With a bandgap of 2.08 eV, CsPbPSe4 is a semiconductor.

Zn3Pb3TeP2O14 has a 4.9 eV bandgap.

For Tl4PbTe3, E_g = 0.19 eV.

Cs4PbI6 has a bandgap of 3.38 eV.